Energy gap
- Ba₃Sc₂Ag₂Se₂O₅: 2.58 eV
- CuAlGeSe₄: 2.25 eV
- SbSeI: 1.7 eV
- Ga0.4In1.6Se3: 2.04 eV